Experimental results

According to lab measurements, LiBO2 (I-42d) has a unit cell of a = 4.196 Å, c = 6.511 Å.